CeAuAl₃ has no bandgap: it is a metal. CeCu₂Si₂ is a metallic conductor, and has no bandgap. CePtIn is metallic, so its bandgap is 0 eV. Ce₃Sb₄Au₃ is a narrow-gap material whose bandgap is about 0.07 eV. CeBRh₃ is a metallic conductor, and has no bandgap. CeNiSi₂ is a metal (Eg = 0 eV).